Ho₃GaS₆
Bandgap: 3.03 eV

holmium orthovanadate (HoVO₄)
Bandgap: 3.79 eV

holmium (Ho)
Bandgap: 0 eV

bismuth triiodide
Bandgap: 1.7 eV

AsI₃(S₈)₃
Bandgap: 2.31 eV

Pb3.0SBr1.2I2.8
Bandgap: 2.26 eV